Co(SiP)3 has a forbidden gap of 1.46 eV. Ce5Si3 has a forbidden gap of 0 eV. It is a metal. Y2SiO5 is an insulator with a forbidden gap of 6.69 eV. Mn5Si3 is metallic, so its forbidden gap is 0 eV. For GdRh2Si2, the forbidden gap is zero. Tl2SiS3 has a 2.6 eV forbidden gap.